C₅H₆IN₃O₂'s forbidden gap is 2.53 eV. The forbidden gap of sodium iodide (NaI) is around 5.9 eV. For Mo₆I₂S₆, the forbidden gap is zero. Cs₂TeBr₄I₂'s forbidden gap is 1.73 eV. Cs₂SnI₂Cl₂ is a semiconductor. Its forbidden gap is about 2.62 eV. The forbidden gap in TlPb2Br0.5I4.5 amounts to around 2.39 eV.